| Crystal | Band-gap energy (eV) |
|---|---|
| BaCdGeS₄ | 2.58 |
| SrFBiS₂ | 1.07 |